Copper manganese antimonide is metallic, so its gap is 0 eV. Consider Zn0.88Mn0.12Te, which has a gap of approximately 2.32 eV. What is the gap of BiMn2O5? It is 1.2 eV. For Na2MnGe2Se6, the gap is 1.93 eV. Gadolinium manganite (GdMnO3) has a 1.2 eV gap. Manganese monoxide is characterized by a gap of about 3.6 eV.